Some typical values of the bandgap are 0 eV for ThPt2, 0 eV for SrPt4Ge12, 0 eV for Al2Pt, 0 eV for PtBiSe, 0 eV for PtGa2, 0 eV for Pt2Y, 0 eV for Pt, 0 eV for PtTe, 0 eV for PtGe2 and 0 eV for PtFe.